RuTe2 exhibits a band gap of 0.25 eV.

For CuTeBr, E_g = 1.4 eV.

Al2Te3's band gap is about 2.5 eV.

PtTe is a metal (E_g = 0 eV).

With a band gap of 1.52 eV, Te3Cl2 is a semiconductor.

The band gap of CoTe2 is 0 eV, as it is metallic.

Lu0.5Tb0.5VO4 exhibits a band gap of 3.0 eV.

TbCo9Si4 is a metallic conductor, and has no band gap.

KTbSe4 has a band gap of 1.65 eV.

TbCrO3 has a band gap of approximately 3.27 eV.